Reported measurements

Task: give the experimental result for Na2TiTeO6 (R-3).
Answer: unit cell c = 15.838 Å

Q: What unit cell has been measured for AlN (P63mc)?
A: a = 3.11 Å, c = 4.98 Å, 10.43 Å³ per atom.

Task: give the experimental result for Co0.3Fe0.7Ge (P213, film).
Answer: unit cell a = 4.675 Å

Q: What unit cell has been measured for RbV4O10 (C2/m)?
A: a = 11.596 Å, b = 3.691 Å, c = 9.723 Å.

Q: What unit cell has been measured for K2Ge3As3 (Pnnm, 100 K)?
A: a = 14.147 Å, b = 16.3 Å, c = 3.749 Å, 27.01 Å³ per atom.

Task: give the experimental result for C4H12PO6N (P21).
Answer: unit cell 8.89 Å³ per atom

Task: give the experimental result for Ti0.994Y0.006O2 (I41/amd, nanostructure).
Answer: unit cell a = 3.796 Å, c = 9.557 Å

Q: What unit cell has been measured for ErAl2Pt5 (I4/mmm, polycrystal)?
A: a = 4.064 Å, c = 14.933 Å.

Task: give the experimental result for C6H19PO7N4 (P21, 130 K).
Answer: unit cell 8.35 Å³ per atom

Task: give the experimental result for LiAs (P21/c).
Answer: unit cell 18.01 Å³ per atom

Q: What unit cell has been measured for CaBHO3 (P21/c)?
A: 10.61 Å³ per atom.

Q: What unit cell has been measured for K2MgP2WO10 (P1, 293 K)?
A: 14.05 Å³ per atom.